GaAs0.4P0.6 is characterized by a band gap of about 2.1 eV. PdPAs is characterized by a band gap of approximately 0.45 eV. MnP4 (C2/c) possesses a band gap of around 0.28 eV. What is the band gap of HfRuP? It has none, as it is a metal. It takes around 2.21 eV to lift an electron across the band gap of ZnP2 (P41212). For Ag6PS5Br, $E_g$ = 1.95 eV.